[experimental] FeH4C6Br2N2 (Pmc21, 298 K): unit cell = a = 3.772 Å, b = 7.251 Å, c = 16.31 Å, 14.87 Å³ per atom
[experimental] B3.95CSi0.05 (R-3m): unit cell = a = 5.606 Å, c = 12.09 Å
[experimental] Sr3.5Ba3.5Co6O18 (P-3c1): unit cell = a = 9.7 Å, c = 30.2 Å
[experimental] Ba2FeMoO6 (Fm-3m): unit cell = a = 8.069 Å, 13.13 Å³ per atom